Reported measurements

## Th2CuP3O12 (C2/c)
Experimental results
unit cell: 13.7 Å³ per atom

## Nd4CdNi (F-43m, powder)
Experimental results
unit cell: a = 13.84 Å